Reported measurements

Researchers measured LiCl (Fm-3m, lowest absorption peak) and found that its optical gap is 8.6 eV.

Researchers measured CuGa0.5Cr0.5O2 (R-3m, rhombohedral delafossite, UV-Vis transmittance, 300 K) and found that its optical gap is 3.13 eV.

When TiS3 (P21/m, at an unstated temperature, from the photocurrent's spectrum, on interconnected ribbons) is measured, the optical gap is 1.07 eV.

Researchers measured NaBr (Fm-3m, lowest absorption peak) and found that its optical gap is 6.7 eV.